| Compound | Eg (eV) |
|---|---|
| U3F12(H2O) | 3.8 |
| Cu2PHO5 | 3.2 |
| RbH | 4.91 |
| MgSn(OH)6 | 4.09 |
| H2 | 15.0 |
| K2HC3N3O3 | 4.94 |
| Hf2InC | 0 |
| HfO2 | 5.8 |
| HfMo2 | 0 |
| HfGeTe4 | 0.6 |